EuO
Band-gap energy: 1.12 eV

NdCuO2
Band-gap energy: 3.14 eV

Sr4V2(Se2O7)3
Band-gap energy: 2.66 eV

V4O7
Band-gap energy: 0.15 eV

La3TaO7
Band-gap energy: 4.6 eV

K2V3O8
Band-gap energy: 0.5 eV